The band gap is 2.41 eV for Cu0.59Ga0.575Ge0.42S2, 2.46 eV for C₁₈H₁₄N₂O₂S₂, 0.88 eV for HfS1.81Te0.19, 0 eV for Zr₂SC, 2.15 eV for CsCuTeS₃ and 2.0 eV for SiSn₂S₄.